Mo6Se8 has a band gap of 0 eV. It is a metal. Tb2Mo3Si4 is a metallic conductor, and has no band gap. The band gap of TmMo6Se8 is 0 eV, as it is metallic. For Mo6S8, the band gap is zero. Pb2MoO5 is a wide-gap material with a band gap of approximately 4.25 eV. Mo3Os has a band gap of 0 eV. It is a metal.